It takes 1.62 eV to lift an electron across the band gap of Cu3GdS3.

For GeS0.79Se0.21, $E_g$ = 1.49 eV.

Ag2BaSiS4 has a band gap of approximately 2.2 eV.

Lithium orthothiostannate's band gap is around 3.54 eV.

In4S5 is a semiconductor with a band gap of about 0.9 eV.

Silver sulfite (Ag2SO3) has a band gap of 3.31 eV.